Reported measurements

Q: What band gap has been measured for CuI (F-43m, film, gamma (zincblende), UV-VIS-NIR absorption)?
A: 3.1 eV.

Task: give the experimental result for InGaZnO4 (R-3m, powder, optical gap).
Answer: band gap 3.27 eV

Task: give the experimental result for Zn0.98Y0.02O (P63mc, film, optical absorption edge).
Answer: band gap 3.14 eV

Task: give the experimental result for AlN (P63mc, film, wurtzite, spectroscopic ellipsometry).
Answer: band gap 6.05 eV

Task: give the experimental result for SmFeO3 (Pnma, nanostructure, diffuse reflectance, 295 K).
Answer: band gap 2.28 eV

Task: give the experimental result for LaBS3 (Pna21, powder, diffuse reflectance).
Answer: band gap 2.9 eV

Q: What band gap has been measured for Ag3SbS3 (R3c, powder, pyrargyrite, diffuse reflectance spectroscopy)?
A: 1.84 eV.

Task: give the experimental result for Cs3Sb2I9 (P-3m1, powder, layered polymorph, UV-vis reflectance).
Answer: band gap 1.95 eV

Q: What band gap has been measured for Eu2SiO4 (P21/c, optical absorption edge, 295 K)?
A: 2.5 eV.

Task: give the experimental result for PbFe0.5Nb0.5O3 (Cm, powder, perovskite, UV-Vis spectroscopy).
Answer: band gap 2.55 eV

Task: give the experimental result for Li2CdSnS4 (Pmn21, powder, diffuse reflectance).
Answer: band gap 3.26 eV

Q: What band gap has been measured for UNiSn (F-43m, activated electrical resistivity)?
A: 0.12 eV.